Experimental results

VN (Fm-3m, film, 30 nm, cubic, 295 K) | measured | resistivity 42 μΩ cm
Mo0.6Ta0.4 (Im-3m, 273 K) | measured | resistivity 21 μΩ cm
CuCr2S4 (Fd-3m, 295 K) | measured | resistivity 900 μΩ cm
FeNi (Fm-3m, 300 K) | measured | resistivity 37 μΩ cm